The band gap is 2.26 eV for CsSnCl1.5Br1.5, 0.71 eV for Si0.068Ge0.916Sn0.016, 1.71 eV for SnS1.25Se0.75, 2.05 eV for Mg2SnS4, 3.37 eV for SnC2(SN)2 and 0 eV for Sn7Ru3.